Values from experiment

Eu(PIr)2 (P3221, by magnetisation and heat capacity, on polycrystals and single crystals) | experimental | Néel temperature 5 K
Ta2NiO6 (P42/mnm, from the heat capacity, on a pressed powder) | experimental | Néel temperature 10.3 K